Measured properties

composition	unit cell (experimental)
ZnH10C4O6 (C2/c, 292 K)	9.86 Å³ per atom
C18H10F3NO6S4 (P-1, 300 K)	a = 7.893 Å, b = 8.096 Å, c = 16.569 Å